SmHfO2N
Band gap: 2.85 eV

Ca2BN2Cl
Band gap: 3.99 eV

Mn0.55Zn0.45GeN2
Band gap: 2.6 eV

tantalum nitride
Band gap: 0 eV

Sr3.00N0.97O0.050Bi1.060
Band gap: 0.89 eV

Ba3Si6O12N2
Band gap: 5.25 eV

CuNbN2
Band gap: 1.3 eV

Y4AlSiNO8
Band gap: 4.56 eV

Ni3CuN
Band gap: 0 eV

Mg2PN3
Band gap: 5.0 eV